Table 1. Bandgap of some solids
Material	E_g (eV)
HfSe2	1.13
Hf	0
CsHfCuSe3	1.2
CsHfCuS3	1.7
HfGe2	0
Rb2Hg3Sn2S8	2.4
KHgAs	0.14
Li2HgSnSe4	1.93
HgEuSnS4	2.14
CsHgSbSe3	1.65